Silver orthoperiodate (Ag5IO6) and Li6PS5I have band gaps of 1.4 and 3.91 eV, respectively.

The band gap of Pb3.0SBr2.6I1.5 is 2.33 eV.

The conduction band of SbI3(S8)3 lies 2.52 eV above its valence band.

How wide is the band gap in arsenous iodide? It's 2.08 eV.

With a band gap of 3.1 eV, rubidium molybdenyl iodate is a wide-gap material.